Consider BaPrCuS3, which has a forbidden gap of about 2.1 eV.

CdIn2S4 possesses a forbidden gap of about 2.28 eV.

La4Ge3S6O6 is known to have a forbidden gap of about 3.67 eV.

Another example is Ag2HgSnS4, with a forbidden gap of 1.38 eV.

NiCo2S4 has a forbidden gap of 0 eV. It is a metal.

Another example is BaHgSnS4, with a forbidden gap of 2.77 eV.